Measured properties

## Fe2B (I4/mcm, powder, 298 K)
Lab-measured results
formation enthalpy: -66.89 kJ/mol

## U3Si (I4/mcm)
Lab-measured results
formation enthalpy: -100 kJ/mol

## Bi2Te2Se (R-3m, at 298 K, by electromotive force measurements)
Lab-measured results
formation enthalpy: -102 kJ/mol

## GaSe (P-6m2, 298 K)
Lab-measured results
formation enthalpy: -159 kJ/mol

## Ag3AsS3 (R3c, by high-temperature calorimetry)
Lab-measured results
formation enthalpy: -111 kJ/mol

## GaPd2 (Pnma, give or take 0.021, by high-temperature direct synthesis calorimetry)
Lab-measured results
formation enthalpy: -193 kJ/mol

## BiSBr (Pnma, powder, 298 K)
Lab-measured results
formation enthalpy: -168.2 kJ/mol

## Na2O7U2 (P21/c, at 298 K, by solution calorimetry)
Lab-measured results
formation enthalpy: -3204 kJ/mol

## In2O3 (Ia-3, 298 K)
Lab-measured results
formation enthalpy: -925.8 kJ/mol

## PrH2 (Fm-3m)
Lab-measured results
formation enthalpy: -207.9 kJ/mol

## Cd58Pr13 (P63/mmc, 298 K)
Lab-measured results
formation enthalpy: -2556 kJ/mol

## C14H10 (P21)
Lab-measured results
formation enthalpy: 110.4 kJ/mol